Reported measurements

compound, source, exciton binding [eV]
"CdSe (P63mc, roughly)", measured, 0.015
"AgBr (Fm-3m, for the indirect exciton, at 2 K, from the exciton's diamagnetic shift)", measured, 0.032
"CdTe (F-43m, roughly)", measured, 0.0101
"InP (F-43m, at 1.3 K, by photoluminescence, on an epitaxial film)", measured, 0.0053
"Al2O3 (R-3c, from a model of the critical points, by vacuum ultraviolet spectroscopy)", measured, 0.13